Table 5. Band gap of some solids
Material	$E_g$ (eV)
Sr₂ZnTeO₆	4.14
SrP₂	1.3